Experimental results

Researchers measured MoCl5 (C2/m) and found that its melting point is 467 K.
Researchers measured ZrRu (Pm-3m) and found that its melting point is 2400 K.
Researchers measured CoSbRh2 (I4/mmm) and found that its melting point is 1480 K.
When HoBr3 (R-3) is measured, the melting point is 1190 K.
Researchers measured As2O3 (P21/c) and found that its melting point is 587 K.
When SbSeI (Pnma) is measured, the melting point is 725 K.
Researchers measured Pb (Fm-3m) and found that its melting point is 600 K.
When CsGaS2 (C2/c, powder) is measured, the melting point is 1370 K.
Researchers measured LiAsSe2 (Fm-3m) and found that its melting point is 808 K.
When Nd2O3 (Im-3m) is measured, the melting point is 2570 K.
When Mg2Cu (Fddd) is measured, the melting point is 841 K.
When Al8Mo3 (C2/m) is measured, the melting point is 1820 K.
When SnBr4 (P21/c) is measured, the melting point is 302 K.
When NiSi (Pnma, polycrystal) is measured, the melting point is 1250 K.
Researchers measured InBr (Cmcm) and found that its melting point is 558 K.
Researchers measured Cs3Bi2Br9 (P-3m1, polycrystal) and found that its melting point is 915 K.
When LaCd (Pm-3m) is measured, the melting point is 1220 K.
Researchers measured CHN (I4mm) and found that its melting point is 259 K.
When C10H10Fe (P21/c, powder) is measured, the melting point is 448 K.
Researchers measured MoO3 (Pnma) and found that its melting point is 1070 K.
Researchers measured YbZn (Pm-3m) and found that its melting point is 923 K.
When SrZrO3 (Pm-3m) is measured, the melting point is 2920 K.
When B5H9 (I4mm) is measured, the melting point is 226 K.
When Ge(Bi3O5)4 (I23) is measured, the melting point is 1200 K.